LaNi2AsN is a metal, with no band gap. What is the band gap of BaZrN2? It is 1.97 eV. BaNbO2N is characterized by a band gap of 1.7 eV. What is the band gap of Mg3N2? It is 2.8 eV.